composition	unit cell (measured)
Hf0.8Zr0.2C0.96 (Fm-3m)	a = 4.652 Å
C7H6NO2 (P-1, 150 K)	9.58 Å³ per atom